Bandgap
- Ga4Pb4GeS12: 2.35 eV
- LiLa3GeS7: 3.02 eV
- cobalt digermanide: 0 eV
- AGGS (AgGaGeS4): 2.8 eV
- Na2FeH4C5(N2O)3: 2.45 eV
- C26H16: 1.4 eV
- Cu6Ge6O24H12: 3.76 eV
- C30H38N2O2S2: 2.52 eV
- yttrium trihydride: 2.45 eV
- Ba1.764H2.529I: 3.1 eV